Consider InAs0.81P0.19, which has a gap of 0.56 eV.

In0.82Ga0.18As exhibits a gap of about 0.54 eV.

FeAs₂ is a narrow-gap material. Its gap is 0.2 eV.

Fe₂As is metallic, so its gap is 0 eV.

For GaAs0.2Sb0.8, E_g = 0.68 eV.

For AgHgAsS₃, E_g = 1.9 eV.

Rb₂Cr₃As₃ is metallic, so its gap is 0 eV.

ZnAs has a 0.9 eV gap.

The gap in Hg₃AsS₄Br amounts to approximately 2.43 eV.

What is the gap of GaP0.2As0.8? It is around 1.65 eV.